Experimental results

composition, source, value [muB per Co]
"CoS2 (Pa-3, film, 10 K): Saturation moment per Co (±0.05) at 10 K, field out of plane, of a (001)-textured CoS2 thin film made by sulfurizing 10 nm of Co metal (the source also calls the sulfide 10 nm thick, but reports no measurement of its thickness)", measured, 0.92